La0.75Y0.25
Band gap: 0 eV

lithium yttrium fluoride (LiYF4)
Band gap: 10.3 eV

yttrium sesquicarbide (Y2C3)
Band gap: 0 eV

yttrium indium oxide (YInO3)
Band gap: 3.8 eV